NbP is a metallic conductor, and has no band gap. Nb₃Ag has a band gap of 0 eV. It is a metal. The valence and conduction bands of K₃Li₂Nb₅O₁₅ are separated by 3.2 eV. What is the band gap of Nb? It has none, as it is a metal. Nb₃Bi is a metal, with no band gap. Another example is BaNbO₂N, with a band gap of around 1.7 eV.